| Compound | Band gap (eV) |
|---|---|
| KPbBiSe3 | 0.58 |
| lead(II) carbonate (PbCO3) | 4.4 |
| Pb2Rh | 0 |
| PbTe0.65Se0.35 | 0.3 |
| lead(IV) oxide (PbO2) | 1.7 |
| Mg3Pb3TeP2O14 | 4.96 |
| PbVO2(SeO3)F | 2.69 |
| lead hafnium oxide | 3.4 |
| PbTe0.5Se0.35S0.15 | 0.33 |
| CsPb2Cl1.77Br3.23 | 3.91 |